The band gap is 1.4 eV for CuTeI, 1.65 eV for CsSnIBr2, 6.2 eV for CsI, 2.3 eV for SbI3, 1.75 eV for BiOBr0.125I0.875, 2.18 eV for Bi4O5I2, 0.1 eV for ZrI2, 1.38 eV for Cs2SnI5.28Cl0.72, 1.78 eV for Bi4BrI3O4 and 2.8 eV for TlI.